By experiment, one obtains for U3Sb4 (I-43d) a unit cell of a = 9.113 Å.
Measurements on YBiPd (F-43m) yield a unit cell of a = 6.64 Å.
By experiment, one obtains for BaPd2Bi2 (P21/m) a unit cell of b = 4.854 Å.
Measurements on NbCuO3F (P-1) yield a unit cell of 12.44 Å³ per atom.
By experiment, one obtains for C4H4NO2S (P-1, 143 K) a unit cell of 11.59 Å³ per atom.
Measurements on ScTeO3F (Pnna, 293 K) yield a unit cell of a = 5.774 Å, b = 22.062 Å, c = 5.5 Å, 14.60 Å³ per atom.
By experiment, one obtains for Na2Cu(CO3)2 (P21/c) a unit cell of b = 8.19 Å.
By experiment, one obtains for Mn1.6Fe1.4Sn (P63/mmc) a unit cell of a = 5.545 Å, c = 4.425 Å.
Measurements on LiF (Fm-3m) yield a unit cell of a = 4.028 Å, 8.17 Å³ per atom.
Measurements on GaCoC2N3F5 (Imma, 296 K) yield a unit cell of a = 7.342 Å, b = 9.019 Å, c = 9.39 Å, 12.95 Å³ per atom.
Measurements on Mn1.7Ga1.3O4 (Fd-3m, cubic spinel, 300 K) yield a unit cell of a = 8.478 Å.
By experiment, one obtains for Dy2Co7B3 (P6/mmm) a unit cell of a = 5.04 Å, c = 12.796 Å, 11.73 Å³ per atom.